The bandgap of Ca₂CdP₂ is 1.98 eV.

Take the bandgap of CdF₂ to be 8.0 eV.

Consider AgCdAsS₃, which has a bandgap of around 2.2 eV.

Take the bandgap of Cd₄P₂Cl₃ to be about 2.21 eV.

Take the bandgap of Cd0.9Be0.1Te to be 1.72 eV.

CdAs₂ has a 1.0 eV bandgap.

CaZn₂N₂ is a semiconductor whose bandgap is around 1.9 eV.

CaFeSeO (Pnma) is characterized by a bandgap of 1.83 eV.

CaTa₄O₁₁ possesses a bandgap of around 4.4 eV.

Li₃CaMnN₃ exhibits a bandgap of 1.19 eV.